Lu0.5Dy0.5VO4's band gap is 3.64 eV.

The band gap of Ti0.9532V0.0468O2 is about 3.12 eV.

Vanadium aluminium carbide (V2AlC) is metallic, so its band gap is 0 eV.

The accepted value for the band gap of Ti0.997V0.003O2 is approximately 3.16 eV.

Vanadium monoarsenide is a metal (Eg = 0 eV).

Praseodymium vanadate (PrVO4) exhibits a band gap of about 3.06 eV.

The valence and conduction bands of Sr4V2(Se2O7)3 are separated by 2.66 eV.

The band gap of tricalcium divanadate (Ca3V2O8) is about 3.55 eV.

V3Al is a metal, with no band gap.

Ti0.9375V0.0625O2 possesses a band gap of 2.91 eV.